Table 6. Forbidden gap of some solids
Material	$E_g$ (eV)
Cu0.2Ag0.8InTe2	0.93
CuGa0.75In0.25Se2	1.46
BaIn2Se4	2.62
Ga0.85In0.15Se	1.89
La2Ni2In	0
indium(II) telluride	0.22